Consider Tl2CdGeSe4, which has a bandgap of 1.71 eV. Take the bandgap of Cu2CdGeS1.6Se2.4 to be 1.61 eV.